OsSi is characterized by a band gap of approximately 0.34 eV. IrOsY is a metallic conductor, and has no band gap. Ca2FeOsO6 is a semiconductor. Its band gap is around 1.2 eV. The valence and conduction bands of OsAsS are separated by approximately 1.3 eV. OsZr has no band gap: it is a metal. It takes about 4.01 eV to lift an electron across the band gap of C8H22N2O20. The band gap of BiO2 is 2.0 eV. SmZnAsO is known to have a band gap of around 1.9 eV. Consider Li2Ti6O13, which has a band gap of about 3.52 eV. Li2ZrTeO6 possesses a band gap of around 4.06 eV.